Bandgap
- Sr₃Sc₂Ag₂Se₂O₅: 2.4 eV
- AgBi: 0 eV
- silver chloride (AgCl): 3.2 eV
- Ag₂ZrF₂(SeO₃)₂: 3.12 eV